For NH4Be2BO3F2, the band gap is 8.12 eV. The band gap in LiCaAlF6 amounts to 12.65 eV. The conduction band of SrCuSF lies 3.1 eV above its valence band. For CaF2, $E_g$ = 12.0 eV. AgF is a semiconductor whose band gap is 2.8 eV. The conduction band of KNiF3 lies about 6.2 eV above its valence band. Consider KF, which has a band gap of 10.8 eV. RbCdCO3F exhibits a band gap of 5.35 eV. NaF exhibits a band gap of around 11.5 eV. $E_g$(LaS0.254Se0.746F) = 2.28 eV.